What is the bandgap of Zn₂InGaO₅? It is 3.23 eV. It takes about 1.2 eV to lift an electron across the bandgap of FeZnMo₃O₈.